[measured] C2H6PO3 (P-1, 297 K): unit cell = 9.49 Å³ per atom
[measured] LuIr (Pm-3m): unit cell = a = 3.33 Å, 18.46 Å³ per atom
[measured] C14H14B2N2NiO8S4 (P-1, 298 K): unit cell = 11.35 Å³ per atom
[measured] TcCl4 (Pbca, 100 K): unit cell = a = 6.011 Å, b = 11.531 Å, c = 13.933 Å, 24.14 Å³ per atom
[measured] ScCuCa0.05O2 (R-3m): unit cell = a = 3.224 Å, c = 17.125 Å
[measured] Zr0.8018Sc0.1982O1.9009 (P42/nmc, nanostructure): unit cell = c = 5.086 Å
[measured] Sr4LiB3N6 (Im-3m): unit cell = a = 7.456 Å, 14.80 Å³ per atom
[measured] Y4O4Se2.83 (Cmcm, 295 K): unit cell = a = 3.815 Å
[measured] Ag2Se (P212121, powder, 300 K): unit cell = a = 4.336 Å, b = 7.072 Å, c = 7.779 Å
[measured] NaSr4(BN2)3 (Im-3m): unit cell = a = 7.568 Å
[measured] H2C2O (P212121, 200 K): unit cell = a = 5.372 Å, b = 6.882 Å, c = 10.838 Å, 10.02 Å³ per atom
[measured] Mn0.85Co0.15NiGe (P63/mmc): unit cell = a = 4.069 Å, c = 5.343 Å
[measured] AsS (P21/c, 293 K): unit cell = 24.99 Å³ per atom
[measured] C8H12N8O5 (P-1, 200 K): unit cell = 8.94 Å³ per atom
[measured] As2S3 (P21/c, powder, 298 K): unit cell = b = 9.586 Å
[measured] Cs4PbBr6 (R-3c): unit cell = a = 13.73 Å, c = 17.32 Å, 42.84 Å³ per atom
[measured] Na4Br2O (I4/mmm): unit cell = a = 4.521 Å, c = 14.908 Å
[measured] C5H3O2N2Cl (P21/c, 293 K): unit cell = 12.15 Å³ per atom
[measured] DyNi2B2C (I4/mmm, 295 K): unit cell = a = 3.534 Å, c = 10.488 Å
[measured] Ta2N0.86 (P-31m): unit cell = a = 5.285 Å, c = 4.919 Å
[measured] BaSc2Si3O10 (P21/m): unit cell = 12.37 Å³ per atom
[measured] BaCeO3 (Pnma): unit cell = a = 6.209 Å, b = 8.76 Å, c = 6.221 Å, 16.92 Å³ per atom
[measured] Ba2CuP2O9 (P21/m, 293 K): unit cell = 14.63 Å³ per atom
[measured] K5SnAs3 (P21/c, 293 K): unit cell = a = 9.219 Å